compound & method & value [meV] \\
\hline
MnBi (P63/mmc, 5 K): Heisenberg exchange constant J5 in ferromagnetic MnBi between fifth Mn neighbours, within one Mn plane (6 neighbours, 7.418 A); H = sum over pairs of J Si.Sj, negative favours parallel spins & experiment & -1.29 \\
GaAs (F-43m, film): Ionisation energy of the dilute shallow sulfur donor in GaAs (depth of its ground state below the conduction-band minimum), in layers with 1e14 to 1e16 carriers per cm3 & experiment & 6.1 \\